It takes about 5.25 eV to lift an electron across the band gap of Ba3Si6O12N2.

Consider Ca5(PO4)2(SiO4), which has a band gap of 5.16 eV.

What is the band gap of OsSiZr? It has none, as it is a metal.

YbPd2Si2 is a metal (Eg = 0 eV).